Bandgap
- K2Ti6O13: 3.5 eV
- K2ZnS2: 3.9 eV
- K3WO3F3: 4.3 eV
- Kr: 11.61 eV
- La: 0 eV
- LaNiSn: 0 eV